For Tl0.8In0.8Sn0.2Se2, the gap is approximately 1.79 eV.

What is the gap of In3GaAs4? It is approximately 0.57 eV.

The accepted value for the gap of CuIn5Se8 is 1.32 eV.

Pd2ZrIn is metallic, so its gap is 0 eV.

The valence and conduction bands of InPS4 are separated by 3.44 eV.

In3As2P has a gap of 0.7 eV.

Na3In2P3 (E_g = 1.27 eV) is a semiconductor.

For CuGa0.25In0.75Se2, E_g = 1.13 eV.

Al0.28In1.72Se3 is characterized by a gap of about 2.0 eV.

ZnIn2S4 (hexagonal) is a semiconductor with a gap of approximately 2.29 eV.